Some typical values of the band gap are 0.17 eV for Bi(SbTe2)3, 0.58 eV for Ag3AuTe2, 0.25 eV for RuTe2, 3.9 eV for CdTeO3, 2.32 eV for Zn0.88Mn0.12Te, 0.09 eV for Sb2Se1.5Te1.5, 0 eV for Te2Pd, 2.8 eV for BeTe, 2.12 eV for CsZnHoTe3 and 0.7 eV for BiTeCl.